Experiment gives Li2B4O7 (I41cd) an elastic constant C44 of 57.4 GPa.